La2.5Ho0.5NbO7 (Cmcm, 97.1% dense) by measurement -> Vickers hardness 5.5 GPa
Ti3GeC2 (P63/mmc, polycrystal, 95% dense) by measurement -> Vickers hardness 2.2 GPa